Some typical values of the band gap are 2.12 eV for CsZnAgS2, 1.83 eV for ZnSc2S2.8Se1.2, 3.9 eV for zinc iodate, 3.28 eV for Ag2ZnSiS4, 2.2 eV for Cu2ZnSn0.1Ge0.9S4 and 2.69 eV for ZnBi12O20.